The accepted value for the forbidden gap of BaPrCuS3 is 2.1 eV. PrAg2In is a metal, with no forbidden gap. With a forbidden gap of 2.6 eV, PrSF is a semiconductor. It takes around 2.0 eV to lift an electron across the forbidden gap of PrO2. For PrPt3Si, the forbidden gap is zero. Pr4Se3O4 is known to have a forbidden gap of around 1.87 eV. The forbidden gap in praseodymium sesquioxide (Pr2O3) amounts to about 3.8 eV. Polonium (Po) is a metal ($E_g$ = 0 eV). The accepted value for the forbidden gap of Rb2PdC2 is around 2.77 eV. Palladium phosphide sulfide exhibits a forbidden gap of 1.4 eV.